| composition | value [at.% P], experimental |
|---|---|
| Ni2P (P-62m, polycrystal): Greatest P content (greatest Ni deficiency) that Ni2P holds at 550 °C in equilibrium with Ni5P4, against 33.3 at.% P when stoichiometric; the measurement does not tell Ni vacancies from P antisites | 33.5 |